| Material | E_g (eV) |
|---|---|
| Cs2Ga2Se5 | 2.08 |
| Cs2WO1.3Cl4.7 | 1.35 |